formula & method & value [GPa] \\
\hline
InAgTe2 (I-42d, powder): Approximate hydrostatic pressure, on compression, at which chalcopyrite AgInTe2 begins to transform to its high-pressure phase, marked by a sharp rise of the 115In quadrupole frequency (still chalcopyrite at 2.5 GPa) & experiment & 3 \\
Bi2Se3 (R-3m, powder): Zero-pressure axial modulus of the a axis under hydrostatic pressure, from a Birch-Murnaghan fit of a cubed against pressure with B0' fixed at 4; a shrinks, with initial d ln a/dP = -1/(3 B0). Room temperature & experiment & 62 \\